Reported measurements

- MgIn (P4/mmm): unit cell (lab-measured) a = 3.239 Å, c = 4.392 Å, 23.03 Å³ per atom
- EuH6C6N4 (C2/c, 140 K): unit cell (lab-measured) 10.37 Å³ per atom
- Y(P3Ru)4 (Im-3, powder): unit cell (lab-measured) a = 8.029 Å
- Ba2La2Ni(TeO6)2 (R-3, powder, 295 K): unit cell (lab-measured) a = 5.681 Å